Band-gap energy
- GaZr2: 0 eV
- BaZr0.96Fe0.04O3: 3.4 eV
- Zr5Ge3: 0 eV
- Zr2.86N3.52O0.48: 1.75 eV
- Pb3Zr5: 0 eV
- ZrSiO4: 6.5 eV
- BaHf0.64Zr0.36S3: 1.96 eV
- Tc2Zr: 0 eV
- ZrBe13: 0 eV
- NaZrCuSe3: 1.0 eV